PtFe has no gap: it is a metal. UPt₂Si₂ is a metal (Eg = 0 eV). SrPt₂ is a metal, with no gap. The gap of Ge₁₂Pt₄Th is 0 eV, as it is metallic.